Table 3. Bandgap of some solids
Material	Eg (eV)
Cs2LiVO4	3.7
LiInS2	3.57
LiBO2	7.56
LiZnN	1.98
Li6PS5Cl	3.88
LiMn2O4	1.2
Li2MnO3	2.17
Li2La2Ti3O10	3.64
Li2IrO3	0.34
Li2PtO3	2.3